The band gap of Ge0.969Ga0.026Mo0.005O2 is approximately 4.6 eV.

Mo6I2S6 is a metal ($E_g$ = 0 eV).